Bandgap
- CsPbBr2Cl: 2.57 eV
- Cs2Nb4O11: 3.7 eV
- CsTi0.5W1.5O6: 3.5 eV
- CsPb2Br5: 3.4 eV
- Cs3Bi2Br4.48Cl4.52: 2.78 eV
- cesium hexabromotitanate (Cs2TiBr6): 1.8 eV
- CsHgGdSe3: 2.54 eV
- caesium silver antimony bromide (Cs2AgSbBr6): 1.64 eV
- CsGaS3: 2.78 eV
- Cs2SnCl2.35Br3.65: 3.4 eV